Some typical values of the band gap are 1.3 eV for Tl2SnSe3, 2.43 eV for CdGa2Se4, 2.13 eV for Sc2Se3, 3.57 eV for LiGaSe2, 1.35 eV for Cu3PSe4 and 2.0 eV for Al0.28In1.72Se3.